CeTiGe has no bandgap: it is a metal. CePdIn is a metallic conductor, and has no bandgap. CeMo2Si2C is metallic, so its bandgap is 0 eV. CeCd3P3 is a semiconductor with a bandgap of 0.75 eV.